[measured] Na3VF6 (P21/c): unit cell = a = 5.51 Å, b = 5.725 Å
[measured] RbReO4 (I41/a, powder): unit cell = a = 5.833 Å, c = 13.258 Å
[measured] Ti1.96V0.04O3 (R-3c): unit cell = a = 5.142 Å, c = 13.686 Å
[measured] SrV4O9 (P4/n): unit cell = a = 8.379 Å, c = 5.259 Å, 13.19 Å³ per atom